Rb3Na(MoO4)2 exhibits a band gap of 4.84 eV.

With a band gap of about 5.5 eV, NaSc(SeO3)2 is an insulator.

Consider sodium iridate, which has a band gap of 0.42 eV.

What is the band gap of sodium tetratungstate (Na2W4O13)? It is about 3.1 eV.